Some typical values of the band gap are 1.92 eV for PbBi2O6, 0.15 eV for Bi2Te3, 1.85 eV for Sr2F2Bi0.667S2, 0.32 eV for PbBi2Se4, 0 eV for Y2O2Bi, 3.42 eV for Cs2NaBiCl6, 0 eV for DyBi, 2.28 eV for CsBiGeS4, 0.8 eV for BiCuSeO and 0.28 eV for Mg3Sb1.5Bi0.5.